Researchers measured YMnO3 (Pnma) and found that its unit cell is a = 5.803 Å, b = 7.364 Å, c = 5.242 Å.
When Ti8Bi9O0.25 (P4/nmm, doped, tetragonal Ti8Bi9 type, 301 K) is measured, the unit cell is a = 10.32 Å, c = 7.368 Å.
Researchers measured Mg0.5Co0.5Ta2O6 (P42/mnm, 300 K) and found that its unit cell is a = 4.727 Å, c = 9.195 Å.
Researchers measured MnCrF5 (C2/c) and found that its unit cell is 13.26 Å³ per atom.
Researchers measured Ti4CdCu3O12 (Im-3) and found that its unit cell is a = 7.39 Å, 10.09 Å³ per atom.
Researchers measured CsSi3HO7 (P212121) and found that its unit cell is a = 4.912 Å, b = 10.317 Å, c = 14.107 Å, 14.89 Å³ per atom.
Researchers measured BaCrP2O7 (P-1) and found that its unit cell is 13.11 Å³ per atom.
When C14H10N2 (P21/c, 296 K) is measured, the unit cell is a = 10.756 Å, b = 5.601 Å, c = 8.329 Å.
When BH3NF3 (Pbca) is measured, the unit cell is a = 8.11 Å, b = 9.31 Å, c = 8.22 Å, 9.70 Å³ per atom.
Researchers measured C4H3Br2HgN2 (Cmcm, 296 K) and found that its unit cell is a = 14.245 Å, b = 16.605 Å, c = 6.374 Å, 15.70 Å³ per atom.
Researchers measured H2C4S2N3 (P-1, 323 K) and found that its unit cell is 13.08 Å³ per atom.
Researchers measured CuInSe2 (I-42d, nanostructure) and found that its unit cell is a = 5.79 Å, c = 11.62 Å.
When SrV6O11 (P63/mmc) is measured, the unit cell is a = 5.807 Å, c = 13.19 Å, 10.70 Å³ per atom.
Researchers measured TmB2Ru3 (P6/mmm) and found that its unit cell is a = 5.461 Å, c = 3.012 Å, 12.97 Å³ per atom.
When Cs2TlAgBr6 (Fm-3m) is measured, the unit cell is a = 11.08 Å.
When Pt0.78Rh0.22 (Fm-3m) is measured, the unit cell is a = 3.882 Å.
Researchers measured BaTi0.875Nb0.125O3 (Pm-3m, cubic perovskite, 300 K) and found that its unit cell is a = 4.015 Å.
Researchers measured W2I4O3 (C2/m, 100 K) and found that its unit cell is c = 9.248 Å.
Researchers measured BaPt2P3 (P21/c) and found that its unit cell is c = 11.574 Å.
Researchers measured InAgTe2 (I-42d) and found that its unit cell is a = 6.467 Å, c = 12.633 Å, 33.02 Å³ per atom.
Researchers measured InTeI (P21/c) and found that its unit cell is a = 8.076 Å, b = 7.731 Å, c = 8.407 Å.
When TlPdF3 (Pm-3m) is measured, the unit cell is a = 4.301 Å.
When Ca0.551Mn0.02Gd0.286Mo0.571W0.429O4 (I41/a, tetragonal scheelite) is measured, the unit cell is a = 5.24 Å.
Researchers measured C4H12Al2B12Cl12 (P21/c, 100 K) and found that its unit cell is a = 8.907 Å, b = 10.447 Å, c = 14.033 Å.
Researchers measured LiAuI4 (P21/c) and found that its unit cell is a = 7.1 Å, b = 4.339 Å.
When LaCo0.7Nb0.3O3 (P21/c, ceramic, monoclinic perovskite, P2_1/n setting) is measured, the unit cell is a = 5.491 Å, b = 5.556 Å, c = 7.785 Å.
When Pr3Ni2B2N2.7 (I4/mmm, 295 K) is measured, the unit cell is a = 3.622 Å, c = 20.516 Å.
When C (R-3m) is measured, the unit cell is a = 9.175 Å, c = 24.568 Å, 9.95 Å³ per atom.
When SbO2 (C2/c) is measured, the unit cell is 12.66 Å³ per atom.
When C5H9O2N6Cl (P21, 173 K) is measured, the unit cell is 10.44 Å³ per atom.
Researchers measured GaH5C5NCl3 (P21/c, 123 K) and found that its unit cell is 14.96 Å³ per atom.
When Ga2I3 (P21/c) is measured, the unit cell is 37.40 Å³ per atom.